Reported measurements

In the laboratory, EuZnGe (P63/mmc, along c, from the inverse magnetic susceptibility, on a single crystal) shows a Curie-Weiss temperature of 16.2 K.
According to lab measurements, CuI2O6 (P21, fitted from 8 to 300 K, by magnetic susceptibility, on a powder) has a Curie-Weiss temperature of -2.5 K.
According to lab measurements, Dy2CoGa8 (P4/mmm, along a, with the field along [100], from the magnetic susceptibility, on a single crystal, for Dy) has a Curie-Weiss temperature of -45 K.
In the laboratory, EuTiO3 (I4/mcm, from the inverse magnetic susceptibility, on a powder, for Eu) shows a Curie-Weiss temperature of 3.4 K.
According to lab measurements, MnTe (P63/mmc, from the magnetic susceptibility) has a Curie-Weiss temperature of -585 K.
In the laboratory, MnC2(SN)2 (C2/m, from the magnetic susceptibility, on a powder) shows a Curie-Weiss temperature of -115 K.
In the laboratory, CeMg3 (Fm-3m, from the magnetic susceptibility, on a single crystal) shows a Curie-Weiss temperature of -12 K.
According to lab measurements, EuPd2As2 (I4/mmm, in the basal plane, from the magnetic susceptibility, on a single crystal) has a Curie-Weiss temperature of -28.1 K.
In the laboratory, Ce (Fm-3m, from the magnetic susceptibility, though another reported value is -9 K) shows a Curie-Weiss temperature of -50 K.
According to lab measurements, Ba2LiOsO6 (Fm-3m, from the magnetic susceptibility) has a Curie-Weiss temperature of -40.5 K.
According to lab measurements, Y2NiMnO6 (P21/c, by magnetic susceptibility, on a polycrystal) has a Curie-Weiss temperature of 84 K.
In the laboratory, EuZn2P2 (P-3m1, along c, from the magnetic susceptibility, on a single crystal) shows a Curie-Weiss temperature of 27.9 K.
According to lab measurements, HoPdBi (F-43m, by magnetic susceptibility, on a single crystal) has a Curie-Weiss temperature of -5.7 K.
According to lab measurements, Er2CoGa8 (P4/mmm, a mean over directions, from the magnetic susceptibility, on a single crystal, for Er) has a Curie-Weiss temperature of -7.13 K.
According to lab measurements, CeRhSi3 (I4mm, along a, from the magnetic susceptibility, on a single crystal) has a Curie-Weiss temperature of -112 K.